Reported measurements

## K2MnSe2 (Ibam, give or take 2, by neutron diffraction, on a powder)
Measured results
Néel temperature: 18 K

## RbFeS2 (C2/c)
Measured results
Néel temperature: 188 K

## NbFe2 (P63/mmc, roughly, by NMR and magnetisation measurements)
Measured results
Néel temperature: 10 K

## AgCrS2 (R3m, by neutron diffraction and magnetic susceptibility, on a polycrystal)
Measured results
Néel temperature: 41.6 K

## CaFe2O4 (Pnma, by neutron diffraction, on a single crystal)
Measured results
Néel temperature: 200 K

## Er2Si3Rh (P63/mmc, by heat capacity, on a polycrystal)
Measured results
Néel temperature: 5 K

## HoSnPd2 (Fm-3m, by neutron scattering)
Measured results
Néel temperature: 5 K